La2TiZnO6 (E_g = 3.9 eV) is a wide-gap material.

Cd0.9432Zn0.0568Te (E_g = 1.55 eV) is a semiconductor.

For Cs2ZnGe3Se8, E_g = 2.31 eV.

The accepted value for the bandgap of CuAgZnSnS4 is 1.4 eV.